The bandgap of PbGd2Te4 is 0.46 eV. The bandgap is 2.24 eV in Ba2GdInSe5, against 0.38 eV in Gd4Ti(SeO)4. Gd2CCl2 and Gd2SeO2 have bandgaps of 0.39 and 3.6 eV, respectively. Gd2Ti2S2O5's bandgap is 1.88 eV.